CrB₂ is a metallic conductor, and has no gap.

The accepted value for the gap of CrBr₃ is 1.48 eV.